Laboratory data

Researchers measured Bi(BO2)3 (C2, 293 K) and found that its elastic constant C25 is -4.3 GPa.

When Na0.968Ca0.032Al0.968Mg0.032Si2O6 (C2/c) is measured, the elastic constant C25 is 17 GPa.